YNi5 (P6/mmm, 4.2 K): Highest Ni fraction x in Y(Co1-xNix)5 up to which weak ferromagnetism persists at 4.2 K (so it is present with 20% of the Ni in YNi5 replaced by Co) by measurement -> value 0.8 Ni fraction x in Y(Co1-xNix)5